For CuGaTe2, E_g = 1.23 eV. CuSe3Br has a 2.0 eV band gap. The accepted value for the band gap of Cu2EuGeSe4 is 1.74 eV. The accepted value for the band gap of Cu2MnGeS4 is 2.21 eV. The band gap of CeCu2Ge2 is 0 eV, as it is metallic. CuAlS2's band gap is 3.5 eV. What is the band gap of CuTh2? It has none, as it is a metal. It takes 2.35 eV to lift an electron across the band gap of Rb1.54Cu0.77Ti7.23O16. Another example is CuIn2Se3.5, with a band gap of 1.22 eV. For YCu2, the band gap is zero.